Table 3. Bandgap of some solids
Material	$E_g$ (eV)
SrGe3	0
SrBiClO2	3.5
SrPtGe3	0
SrFe2P2	0
Sr2SnS3F2	3.06
Sr2GeSe4	2.0
Sr1.31Pb0.69GeSe4	1.65
strontium tetraborate	10.33
Sr2GaSbO6	3.83
Sr2V2Se3O13	2.96